The band-gap energy is 0 eV for diiron phosphide (Fe2P), 0.2 eV for As0.19P0.81, 1.5 eV for zinc phosphide, 1.91 eV for GaAs0.6P0.4, 0 eV for niobium phosphide (NbP), 8.1 eV for aluminum phosphate, 1.81 eV for TlBiP2S6, 0 eV for dinickel phosphide (Ni2P), 2.02 eV for cadmium diphosphide and 2.22 eV for Rb3AuP2Se8.